Reported measurements

## Na3SrLaZnSi6O17 (Pcca)
Experimental results
unit cell: a = 14.27 Å, b = 5.16 Å, c = 19.45 Å, 12.3 Å³ per atom